compound & method & value [degrees] \\
\hline
LaGaO3 (R-3c): Glazer tilt angle of the GaO6 octahedra about each pseudocubic axis (a-a-a-) in R-3c LaGaO3 at a hydrostatic pressure of 2.356 GPa, just above the transition from Pbnm & experiment & 6.56 \\
V3S4 (C2/m, powder, I2/m setting, 1.9 K): Monoclinic angle beta, in the I2/m setting, at 1.9 K of V3S4 with one third of the V replaced by Fe, FeV2S4; the absolute angle, not a change & experiment & 92.046 \\